Ba2ThCu2S5
Bandgap: 1.86 eV

Y0.667Cu3Ti4O12
Bandgap: 1.8 eV